Band gap
- CsPbBr0.9Cl2.1: 2.72 eV
- Cs2TiI2Br4: 1.38 eV
- Cs2SnBr4.25Cl1.75: 3.33 eV
- CsCuS6: 2.2 eV
- CsPbBr1.5Cl1.5: 2.72 eV
- Cs2Ag2SnS4: 2.72 eV